Table 8. Band-gap energy of some solids
Material	E_g (eV)
AgIn5Se8	1.1
YPtIn	0
Ce3PdIn11	0
yttrium indate (YInO3)	3.8